For Bi₂Ir₂O₇, the band gap is zero. With a band gap of 1.8 eV, SrNbO₂N is a semiconductor. YPO₄ is an insulator with a band gap of 8.1 eV. The band gap in Fe1.4Ga0.6O3 amounts to 2.46 eV.